Experimental results

- AlNi (Pm-3m, 1073 K): Equilibrium solubility limit of Sn in B2 NiAl at 800 °C, as a percentage of all atoms (a phase-boundary composition, not an energy; the site Sn takes is not stated): value (measured) 3.1 at.% Sn